The bandgap is 0.26 eV for La₂CoIrO₆ and 0 eV for SrCo₂Al₉.